Laboratory data

Nb3Sn (Pm-3n, 300 K) | lab-measured | elastic constant C44 39.6 GPa
EuS (Fm-3m) | lab-measured | elastic constant C44 27 GPa